Values from experiment

- Cu3TaSe4 (P-43m, polycrystal): pressure coefficient of the optical band gap, 0-5.5 GPa: value (experimental) -0.032 eV/GPa
- As2S3 (P21/c, monoclinic alpha (orpiment)): optical gap: value (experimental) -0.14 eV/GPa